| Compound | E_g (eV) |
|---|---|
| CsSn0.66Ge0.34Br3 | 1.9 |
| Cs2SnGeBr6 | 1.9 |